Table 1. Bandgap of some solids
Material	Eg (eV)
CeNbO₄	3.25
Bi₄B₂O₉	3.02
Sr₂YNbO₆	3.9
NH₄Be₂BO₃F₂	8.12
Ca₂Sb₂O₂S₃	2.36
SrBiClO₂	3.5